## CaH4SO6 (C2/c, 293 K)
Measured results
unit cell: 10.3 Å³ per atom